What is the band gap of Ni0.3333TiS2? It has none, as it is a metal. For ZrNi2Al, the band gap is zero. What is the band gap of CeNiSi2? It has none, as it is a metal. Dinickel phosphide (Ni2P) has a band gap of 0 eV. It is a metal. How wide is the band gap in BaY2NiO5? It's about 2.3 eV. The band gap of Yb2Ni12P7 is 0 eV, as it is metallic.